For zinc carbodiimide (ZnCN2), the forbidden gap is around 4.32 eV.

Eg(CsZnHoTe3) = 2.12 eV.

CaZn2N2 exhibits a forbidden gap of around 1.9 eV.

The valence and conduction bands of Li2ZnGeSe4 are separated by around 2.5 eV.